| Crystal | Energy gap (eV) |
|---|---|
| Mn3Pt | 0 |
| Mo0.5Tc0.5 | 0 |
| Mo3Os | 0 |
| Mo3Al2C | 0 |